Band gap
- Ba0.4Sr0.6Nb2O6: 3.35 eV
- Ba4Hf1.056Zr2.944S12: 1.88 eV
- BaSiN2: 4.1 eV
- BaNb2O6: 3.77 eV
- BaSe: 3.7 eV
- BaHf0.64Zr0.36S3: 1.96 eV
- BaZr0.9999Bi0.0001O3: 4.9 eV
- Ba3Ta2Se9: 1.6 eV
- BaHf0.331Zr0.669S3: 1.88 eV
- Ba2As2S4.8Se0.2: 1.92 eV